Table 9. Band gap of some solids
Material	Eg (eV)
Pb2Nb2Se4O15	3.15
CdLa2O2Se2	3.3
RbNi2Se2	0
CsSmGeSe4	2.2
NiPSe3	1.2
KBiSe2 (alloy)	0.84